LaOCuSe is a semiconductor whose band gap is about 2.8 eV. CuGa0.95In0.05Se2 has a band gap of about 1.65 eV. Rb₂Gd₄Cu₄S₉ is a semiconductor whose band gap is around 1.94 eV. Consider K₃Cu₃Th₂S₇, which has a band gap of about 2.49 eV. Cu₂NiSnSe₄ has a band gap of 1.1 eV. Cu₃PSe₄ has a 1.35 eV band gap. The conduction band of CuCl lies approximately 3.4 eV above its valence band. What is the band gap of Cu₂BaGeS₄? It is 2.49 eV. It takes 1.04 eV to lift an electron across the band gap of Cu₂Te. BaPrCuS₃ is a semiconductor with a band gap of 2.1 eV.